Reported measurements

composition & method & value [A] \\
\hline
GaN (P63mc, film): Length of the axial Sc-N bond (along c) in wurtzite ScxGa1-xN at x = 0.012; the matching Ga-N bond in pure GaN is 1.960 A & experiment & 2.075 \\
InSb (F-43m): Cubic lattice constant of InSb1-xBix extrapolated linearly to x = 1 (zinc-blende InBi), from bulk crystals with up to 2.4% of the Sb replaced by Bi; the lattice expands linearly with Bi content (uncertainty 0.011 A) & experiment & 6.638 \\
Ba2IrO4 (I4/mmm, film, 16 nm): Lattice constant c of a coherent (001) epitaxial film under a biaxial, not uniaxial, in-plane strain of -0.2% (compression along both [100] and [010], to a = 4.021 Å), against c = 13.333 Å and a = 4.030 Å in the unstrained bulk & experiment & 13.34 \\
RuO2 (P42/mnm, powder): Length of the two shorter Co–O bonds around Co on the Ru site of rutile RuO2 with 20% of the Ru replaced by Co (±0.02 Å, reported not to vary from 5 to 20% Co); the matching Ru–O bond of undoped RuO2 is given as 1.93 Å & experiment & 1.87 \\
Ce (Fm-3m): Lattice constant a of monoclinic C2/m alpha''-Ce (four-atom cell) at 8.3 GPa and room temperature & experiment & 5.813 \\
AlN (P63mc, nanostructure): Cubic lattice constant at ambient conditions of AlN after conversion from wurtzite to rocksalt, recovered from 36.9 GPa (the starting wurtzite had a = 3.1203 A, c = 4.9921 A) & experiment & 4.0445 \\
GaN (P63mc, film): Length of the Sc-N bond along c in wurtzite ScxGa1-xN at x = 0.059, longer than the 1.960 A of the same Ga-N bond in pure GaN & experiment & 2.08 \\
YGa2 (P6/mmm, powder): Lattice constant c under a hydrostatic pressure of 0.4 GPa (4.094 A at zero pressure) & experiment & 4.089 \\